| Compound | E_g (eV) |
|---|---|
| NH₄Zn₂BO₃Cl₂ | 6.53 |
| BiB₂O₄F | 4.43 |
| RbZn₂BBr₂O₃ | 5.79 |
| CeBRh₃ | 0 |